The bandgap of SmFe₄P₁₂ is 0 eV, as it is metallic.

Samarium oxide chloride is a wide-gap material with a bandgap of approximately 4.74 eV.

Samarium orthoferrite (SmFeO₃) is characterized by a bandgap of 2.06 eV.

It takes 4.95 eV to lift an electron across the bandgap of samarium orthoniobate.

Samarium dititanate (Sm₂Ti₂O₇) (E_g = 3.5 eV) is a wide-gap material.

What is the bandgap of Ce₂Re₃Si₅? It has none, as it is a metal.